| Compound | Band gap (eV) |
|---|---|
| AgInTe₂ | 0.96 |
| Zn0.88Mn0.12Te | 2.32 |
| Te₂V₂O₉ | 2.0 |
| K₂TeBr₆ | 2.17 |
| La₂TeO₆ | 4.3 |
| BaCuTeF | 2.3 |